KHgSbSe3 has a 1.85 eV bandgap.

K2HC3N3O3's bandgap is around 4.94 eV.

The conduction band of K2CsSb lies 1.0 eV above its valence band.

KSb (Eg = 0.9 eV) is a semiconductor.

K2Cu2Sn2Se6 is known to have a bandgap of 1.04 eV.

For K4Nb6O17, the bandgap is around 3.3 eV.

Take the bandgap of KCuLa2S6 to be approximately 2.4 eV.

The bandgap in KP15 amounts to 1.8 eV.

The bandgap of K2Cu2ThS4 is around 2.17 eV.

The bandgap of K2SnAs2S6 is 1.89 eV.